| Compound | Eg (eV) |
|---|---|
| CuSbS2 | 1.5 |
| CuTeI | 1.4 |
| KCu4Se3 | 0 |
| Gd2CuO4 | 1.41 |
| Cu3Pt | 0 |
| Li2CuMo2O8 | 1.54 |
| CuYO2 | 3.5 |
| Cu2ZnSiTe4 | 1.47 |
| Ba2Cd2Cu2S5 | 2.21 |
| Cu3YTe3 | 0.72 |